[experimental] FeGe (P213, powder): Approximate Co fraction y in cubic Fe(1-y)Co(y)Ge at which the spin helix's wave vector falls to its minimum (from 0.09 per nm in FeGe), the order turns ferromagnetic-like and the magnetic chirality reverses: value = 0.6 Co fraction of the metal sites